Energy gap
- nickel nitride (Ni₃N): 0 eV
- CH₄N₂O: 6.18 eV
- Y₃Si₅N₉O: 4.0 eV
- SrTiN₂: 1.63 eV
- Nb₃Al₂N: 0 eV
- lithium magnesium nitride (LiMgN): 3.3 eV
- trimagnesium dinitride: 2.8 eV
- BTON: 1.8 eV
- Li0.02Mg0.99Zr0.99N2: 2.0 eV
- lutetium nitride (LuN): 1.6 eV